| Crystal | Energy gap (eV) |
|---|---|
| V₅O₉ | 0.2 |
| strontium orthotitanate | 3.52 |
| holmium orthovanadate | 3.79 |
| Bi₃O₄Cl | 2.8 |
| Sr₃GeOS₄ | 4.1 |
| Ni(HO)₂ | 3.5 |